Reported measurements

SbH15C6Br2 (P21/c, 100 K) | lab-measured | unit cell 11.26 Å³ per atom
Fe4MnSiB2 (I4/mcm) | lab-measured | unit cell a = 5.569 Å, c = 10.358 Å
NiSb2 (Pnnm) | lab-measured | unit cell a = 5.182 Å, b = 6.317 Å, c = 3.84 Å, 20.95 Å³ per atom
SrZn11 (I41/amd, 298 K) | lab-measured | unit cell a = 10.749 Å, c = 6.899 Å, 16.61 Å³ per atom
KNaLaNbO5 (P4/nmm, powder, 295 K) | lab-measured | unit cell a = 5.803 Å, c = 8.271 Å
PrAgAl3 (Cmcm, polycrystal) | lab-measured | unit cell a = 6.187 Å, b = 10.84 Å, c = 6.083 Å
PrFeO3 (Pnma, powder, orthorhombic perovskite, Pnma setting, 300 K) | lab-measured | unit cell a = 5.57 Å, b = 7.79 Å, c = 5.48 Å
SnS0.87Se0.13 (Pnma) | lab-measured | unit cell a = 11.216 Å, b = 4.002 Å, c = 4.331 Å